Table 4. Bandgap of some solids
Material	$E_g$ (eV)
Pb2V3Se5O18	3.14
vanadium(III) iodide (VI3)	0.7
V11Ge8	0
Bi0.5Y0.5VO4	2.7